Band-gap energy
- mercury chromium selenide: 0.84 eV
- Tl2Hg3S4: 2.05 eV